Some typical values of the band gap are 0 eV for uranium dodecaboride, 0 eV for uranium arsenide (UAs), 0 eV for UCoGe, 0 eV for USbTe, 0 eV for UIr2Si2, 0 eV for U3Cu3Sn4, 0 eV for uranium (U), 0 eV for UIr3, 0 eV for U2Pt2In and 3.17 eV for cesium hexachlorouranate(IV).